Table 9. Gap of some solids
Material	$E_g$ (eV)
GeHfIr	0
CaIrSi3	0
Ti3Ir	0
Ti4Ir2O	0
UIrGe	0
calcium iridate	0.34